Measurements on CrSi2 (P6422) yield a melting point of 1733 K.